Values from experiment

As measured, AlOOH (Pnma, powder, at 589 nm, greatest principal value) is found to have a refractive index of 1.745. As measured, KI (Fm-3m, at 589.3 nm) is found to have a refractive index of 1.6706. As measured, LiAlSi2O6 (C2/c, at 589 nm, middle principal value) is found to have a refractive index of 1.659. ZnCO3 (R-3c, powder, at 589 nm, along c) was studied experimentally, and its refractive index equals 1.63. As measured, C2H3N (P21/c, film, at 670 nm, 140 K) is found to have a refractive index of 1.459. CaAl4O7 (C2/c, at 589 nm, greatest principal value) was studied experimentally, and its refractive index equals 1.6516. As measured, NH4Cl (Pm-3m, at 589 nm) is found to have a refractive index of 1.641. As measured, ZnTe (F-43m, film) is found to have a refractive index of 2.71. EuO (Fm-3m, film, 140 nm, at 1700 nm) was studied experimentally, and its refractive index equals 2.1. BaCl2 (Pnma, powder, at 589 nm, greatest principal value) was studied experimentally, and its refractive index equals 1.741. Al0.66Ga0.34N (P63mc, at 632.8 nm, in the basal plane) was studied experimentally, and its refractive index equals 2.176. CdP2 (P43212, at 632.8 nm, in the basal plane, 293 K) was studied experimentally, and its refractive index equals 3.422. GeO2 (P3121, at 589 nm, along c) was studied experimentally, and its refractive index equals 1.735. As measured, Ge (Fd-3m, at 5500 nm, 30 K) is found to have a refractive index of 3.9381. N2H8SO4 (Pnma, powder, at 589 nm, least principal value) was studied experimentally, and its refractive index equals 1.52. As measured, Al0.36Ga1.64O3 (R-3c, along c) is found to have a refractive index of 1.898. N2H12CuBr4O2 (P42/mnm, powder, at 589 nm, in the basal plane) was studied experimentally, and its refractive index equals 1.77. As measured, CsMnF3 (P63/mmc, powder, at 589 nm, in the basal plane) is found to have a refractive index of 1.527. BaTiSi3O9 (P-6c2, at 589 nm, along c) was studied experimentally, and its refractive index equals 1.802. AlSi2HO6 (P-1, at 589 nm, least principal value) was studied experimentally, and its refractive index equals 1.534. As measured, CaMgSiO4 (Pnma, at 589 nm, least principal value) is found to have a refractive index of 1.641. ZrSiO4 (I41/amd, powder, at 589 nm, along c) was studied experimentally, and its refractive index equals 1.963. As measured, GaSb (F-43m, at 6000 nm) is found to have a refractive index of 3.824. As measured, Mg7Si3O12F2 (Pnma, powder, at 589 nm, greatest principal value) is found to have a refractive index of 1.63. As measured, CuGa0.95In0.05Se2 (I-42d, at 886 nm, along c) is found to have a refractive index of 2.92. CdPb2F6 (Fm-3m, at 632.8 nm, 293 K) was studied experimentally, and its refractive index equals 1.7049. Li2CO3 (C2/c, at 589 nm, least principal value) was studied experimentally, and its refractive index equals 1.428. As measured, N2 (Pa-3, film, at 670 nm, 19 K) is found to have a refractive index of 1.252. CaH2CClO3 (C2/m, at 589 nm, middle principal value) was studied experimentally, and its refractive index equals 1.645. PbO (P4/nmm, at 671 nm, along c) was studied experimentally, and its refractive index equals 2.535. Al0.9Ga0.1As0.06Sb0.94 (F-43m, at 1550 nm, 300 K) was studied experimentally, and its refractive index equals 3.2806. TlGaS2 (C2/c, at 1100 nm, in the basal plane, 300 K) was studied experimentally, and its refractive index equals 2.55.